Table 5. Band gap of some solids
Material	E_g (eV)
Sr2MgWO6	3.6
NaBi(WO4)2	3.47
Nd3WO6Cl3	3.66
Li4WO5	4.0
W3P	0
W2B	0